Table 7. Band gap of some solids
Material	E_g (eV)
B4C	2.09
RuB2	0